Gap
- SrRu4Sb12: 0 eV
- RuSb: 0 eV
- RuAs2: 0.8 eV
- Sn7Ru3: 0 eV
- RuTi: 0 eV
- RuSbTe: 0.5 eV